EuRhIn is metallic, so its bandgap is 0 eV.

EuC₄O₄ is a semiconductor whose bandgap is 2.64 eV.

It takes 1.09 eV to lift an electron across the bandgap of EuZrS₃.

With a bandgap of 2.0 eV, CsEuAsS₃ is a semiconductor.

KEuPSe₄ (E_g = 1.88 eV) is a semiconductor.

EuCu₅ is metallic, so its bandgap is 0 eV.